The energy gap of CuYO₂ is 3.5 eV. Cu₂FeSnS₄ has an energy gap of 1.5 eV. The energy gap of Cu is 0 eV, as it is metallic. The energy gap of Cu₂NiSnSe₄ is about 1.1 eV. The energy gap is 1.87 eV in CuAlGaO₄, against 0.78 eV in Cu₂GeSe₃.